La₂SnSe₅ is known to have a band gap of 1.65 eV. MgSrSnSe₄ exhibits a band gap of approximately 1.8 eV. What is the band gap of Cu₂HgSnS₄? It is 0.9 eV. Lead tin fluoride (PbSnF₄) is a wide-gap material with a band gap of 3.5 eV. The band gap in Si0.068Ge0.916Sn0.016 amounts to approximately 0.71 eV. The band gap in tin sesquisulfide (Sn₂S₃) amounts to 1.1 eV. Cs2SnI5.28Br0.72's band gap is about 1.29 eV. Calcium orthostannate (Ca₂SnO₄) (Eg = 5.05 eV) is an insulator. Li₄CdSn₂S₇ is a semiconductor. Its band gap is around 2.59 eV. What is the band gap of Cu2.05Mn0.98Sn0.99Se4? It is around 1.21 eV.